The bandgap is 2.0 eV for CuSe3Br, 2.27 eV for manganese selenophosphate (MnPSe3), 1.65 eV for Sr1.31Pb0.69GeSe4 and 2.5 eV for manganese monoselenide (MnSe).